The band gap is 3.66 eV for Nd3WO6Cl3, 2.42 eV for CsSnBr0.99Cl2.01, 2.21 eV for Cd4P2Cl3 and 3.79 eV for ThNCl.